Lu3Al5O12 is an insulator. Its energy gap is 7.0 eV. LiMo6S8 is metallic, so its energy gap is 0 eV. Another example is LiGaS2, with an energy gap of approximately 4.15 eV. Li3InP2's energy gap is around 1.99 eV. Li2BaSnSe4 is characterized by an energy gap of 2.18 eV. LiH3(SeO3)2 is known to have an energy gap of around 4.9 eV. With an energy gap of about 3.18 eV, Li2Mg2Ge2S6 is a wide-gap material. SrLiAl3N4 is known to have an energy gap of around 4.7 eV. The energy gap in LiF amounts to 13.7 eV. LiNbO3 (Eg = 4.0 eV) is a wide-gap material.